How wide is the energy gap in TlSbP2S6? It's 2.34 eV.

TlSbP2Se6's energy gap is 1.68 eV.

TlErP2Se6 is characterized by an energy gap of 2.13 eV.

Thallium lead triiodide is a semiconductor with an energy gap of around 2.3 eV.